The band gap is 3.1 eV for Li₂SrSnS₄ and 4.2 eV for SrSiN₂.